Dy4O4Se3 has a 1.32 eV forbidden gap. Ca5(PO4)2(SiO4) possesses a forbidden gap of 5.16 eV. Ruthenia is metallic, so its forbidden gap is 0 eV. The conduction band of LaZrO2N lies around 2.8 eV above its valence band. Cu2PbO2 ($E_g$ = 1.7 eV) is a semiconductor. Take the forbidden gap of zinc tantalate to be 4.36 eV.